Bandgap
- BiCuSO: 1.07 eV
- Bi4BrI3O4: 1.78 eV